The accepted value for the band gap of CuSe₂Cl is approximately 1.45 eV.

Ba₂BiInSe₅ and CsGaSe₃ have band gaps of 1.4 and 2.17 eV, respectively.

$E_g$(barium monoselenide (BaSe)) = 3.7 eV.

Another example is Tl₂Ge₂Se₅, with a band gap of 2.0 eV.

Take the band gap of cadmium selenide to be about 1.74 eV.